Co3V2O8 (Cmce, powder, orthorhombic Kagome-staircase, Cmca setting, 300 K) | measured | unit cell a = 6.034 Å, b = 11.49 Å, c = 8.3 Å
Ga (Cmce, 293 K) | measured | unit cell a = 4.521 Å, b = 7.662 Å, c = 4.527 Å
Na5Cr3F14 (P21/c, 293 K) | measured | unit cell 12.55 Å³ per atom
PbSe0.476S0.524 (Fm-3m) | measured | unit cell a = 6.044 Å
B10H14S (P212121, 150 K) | measured | unit cell a = 7.127 Å, b = 11.684 Å, c = 11.88 Å, 9.89 Å³ per atom
H3C6S4N3Cl (P212121, 25 K) | measured | unit cell a = 4.539 Å, b = 14.266 Å, c = 14.378 Å, 13.69 Å³ per atom
C5H7 (P-1, 223 K) | measured | unit cell 8.80 Å³ per atom
Gd3AlN (Pm-3m, powder) | measured | unit cell a = 4.822 Å
CoSi2 (Fm-3m) | measured | unit cell a = 5.365 Å, 12.87 Å³ per atom
Na3C3N3O3 (R-3c) | measured | unit cell a = 11.746 Å, c = 6.529 Å
LiMnPO4 (Pnma, powder, olivine, Pnma setting) | measured | unit cell b = 4.75 Å, c = 6.101 Å
H11C5SNO7 (P-1, 293 K) | measured | unit cell 9.84 Å³ per atom